Table 6. Band gap of some solids
Material	E_g (eV)
Ge0.969Ga0.026Mo0.005O2	4.6
Sr₂CaMoO₆	2.7
NaEr(MoO₄)₂	3.69
PrMo₆S₈	0